VSe2 (P-3m1, powder, 1T trigonal, 300 K): trigonal 1T to monoclinic C2/m 3x1x1 superstructure by measurement -> value 15.5 GPa
TlBiS2 (R-3m, 295 K): Approximate hydrostatic pressure at which the A1g Raman frequency of rhombohedral TlBiS2 changes its slope against pressure at room temperature; the A1g and Eg frequencies both rise monotonically on compression up to about 4 GPa by measurement -> value 1.8 GPa
BaFe2As2 (Fmmm, powder, orthorhombic to collapsed tetragonal, 33 K): onset of orthorhombic (Fmmm) to collapsed tetragonal (I4/mmm) on compression by measurement -> value 29 GPa
Sr(FeAs)2 (I4/mmm, along c, 295 K): Incompressibility of the c axis of tetragonal SrFe2As2 under pressure below 8 GPa (±0.2 GPa; positive means c shrinks), from an Eulerian finite-strain fit, against 256.6 GPa for a. Its size implies the volume-like convention, about one third of -dP/dln(c), though the source doesn't state this by measurement -> value 30.3 GPa
LiAlSi2O6 (C2/c, clinopyroxene, low-pressure C2/c to high-pressure P2_1/c): first-order C2/c to P2_1/c transition by measurement -> value 3.19 GPa
VN (Fm-3m, 295 K): Pressure up to which the cubic rock-salt structure persists at room temperature with no phase transition (the highest pressure reached, so a lower bound on any transition pressure) by measurement -> value 76 GPa
NbFe2 (P63/mmc): Hydrostatic (not biaxial) pressure at which ferromagnetic order vanishes in slightly Fe-rich Nb(1-y)Fe(2+y), y = 0.0156. Compression lowers the Curie temperature from about 22 K at ambient pressure; the value is a linear extrapolation to 0 K of Curie temperatures measured between about 2 and 5 GPa by measurement -> value 6.7 GPa
RuO2 (P42/mnm): Critical pressure above which rutile RuO2 distorts continuously (second order, ferroelastic) to the orthorhombic CaCl2 type, on compression in neon at room temperature, from a fit of the octahedral tilt angle by measurement -> value 12.8 GPa